Laboratory data

- GaP2O9 (P63): unit cell (measured) a = 9.05 Å, c = 16.72 Å, 16.5 Å³ per atom
- Zn0.97Ca0.03O (P63mc, doped, hexagonal wurtzite, 300 K): unit cell (measured) c = 5.21 Å
- Mn3ZnN0.96 (Pm-3m, 295 K): unit cell (measured) a = 3.9 Å
- Sr2MnO2Cl2 (I4/mmm, powder, 295 K): unit cell (measured) a = 4.1 Å, c = 14.99 Å
- LaFeAsO (P4/nmm, powder, tetragonal ZrCuSiAs type, 300 K): unit cell (measured) a = 4.03 Å, c = 8.74 Å
- CaZnSiH2O5 (Cc): unit cell (measured) 10.8 Å³ per atom
- PrAlO3 (R-3c, powder): unit cell (measured) a = 5.33 Å, c = 12.98 Å
- ErH10C6NO8 (P2/c, 293 K): unit cell (measured) 10.4 Å³ per atom